Measured properties

composition & method & hole mass [m_e] \\
\hline
GaSe (P63mc, film, 2 layers, in the basal plane) & experiment & 1.3 \\
ZrS3 (P21/m, along a) & experiment & 0.49 \\
CsPbBr3 (Pnma) & experiment & 0.24 \\
PbSe (Fm-3m, transverse) & experiment & 0.034 \\